Table 1. Bandgap of some solids
Material	Eg (eV)
Ir3Th7	0
IrSi3Th	0
ThOs3B2	0
Ba2ZrTiO6	3.3
BaLa2Ti3O10	3.33
Dy4Ti(SeO)4	0.31
barium bismuth titanate	3.3
zirconium titanate	3.65
Pb0.67La0.22TiO3	3.26
Ti2AlN	0